Reported measurements

CrInCo2 (Fm-3m, powder) by measurement -> unit cell a = 6.06 Å
RhO2 (P42/mnm, powder) by measurement -> unit cell a = 4.487 Å, c = 3.089 Å
Cu2O (Pn-3m) by measurement -> unit cell a = 4.269 Å, 12.96 Å³ per atom
Fe2MoB4 (Immm, 293 K) by measurement -> unit cell a = 2.987 Å, b = 3.097 Å, c = 12.75 Å
MoWS4 (P63/mmc) by measurement -> unit cell a = 3.168 Å
Sr2Fe2O5 (Pbcm, 100 K) by measurement -> unit cell c = 15.495 Å
Ba5Ga5Pb (P-6m2) by measurement -> unit cell a = 6.018 Å, c = 10.915 Å
Rb2Pu(Cl2O)2 (C2/m, 100 K) by measurement -> unit cell a = 11.383 Å, b = 7.534 Å, c = 5.503 Å
Na3SbSe3S (I-43m, cubic, random Se/S mixing) by measurement -> unit cell a = 7.42 Å
Pr2VFeO6 (Pnma) by measurement -> unit cell a = 5.579 Å, b = 7.784 Å, c = 5.487 Å
Cu1.87Mn0.43Fe0.7BO5 (P21/c, monoclinic ludwigite, 300 K) by measurement -> unit cell c = 9.486 Å
CHN (P21/c, 100 K) by measurement -> unit cell 9.58 Å³ per atom
TiFeO3 (R-3) by measurement -> unit cell a = 5.088 Å, c = 14.091 Å, 10.53 Å³ per atom
CsEuSiS4 (P212121) by measurement -> unit cell a = 6.388 Å, b = 6.71 Å, c = 17.733 Å, 27.14 Å³ per atom
H5C3BrN2O (P21/c, 173 K) by measurement -> unit cell 11.36 Å³ per atom
C4H3O2 (C2/c, 20 K) by measurement -> unit cell 9.31 Å³ per atom